The band gap is 4.1 eV for K2BaP2S6, 2.5 eV for arsenic(II) sulfide, 2.34 eV for KYbSiS4 and 2.2 eV for Cu2ZnSn0.1Ge0.9S4.